Values from experiment

| compound | unit cell, experimental |
|---|---|
| Er2CoAl4Ge2 (I4/mmm) | a = 4.097 Å, c = 19.343 Å |
| Sr5Ta4O15 (P-3m1, powder) | a = 5.646 Å, c = 11.475 Å |